composition, source, ordered moment [μB]
"Sr2YbRuO6 (P21/c, powder, monoclinic double perovskite, for Yb, 10 K)", measured, 0.98
"BaMnSbF (P4/nmm, powder, tetragonal ZrCuSiAs-type, for Mn, 4 K)", measured, 3.66
"Mn3Ni2Si (Fd-3m, polycrystal, for Mn, 78 K)", measured, 0.57
"LaCo2P2 (I4/mmm, powder, tetragonal ThCr2Si2-type, for Co)", measured, 0.44
"Sr2Fe2S2OF2 (I4/mmm, powder, for Fe, 12 K)", measured, 3.3
"UAsS (P4/nmm, powder, for U, 4 K)", measured, 1.24
"BaFeO2F (Pm-3m, powder, cubic perovskite, for Fe, 4.2 K)", measured, 3.94
"DyPtSn (P-62m, give or take 0.1, by neutron diffraction, for Dy)", measured, 7.1